Take the band gap of Sr2CuO3 to be approximately 1.5 eV. Cu7GeSe5I possesses a band gap of 1.37 eV. ScCuS2 possesses a band gap of 2.05 eV. For Cu3TbS3, E_g = 1.62 eV. The accepted value for the band gap of Cu2ZnSn0.5Ge0.5S4 is approximately 1.94 eV. Cu5Zn8 is a metal, with no band gap.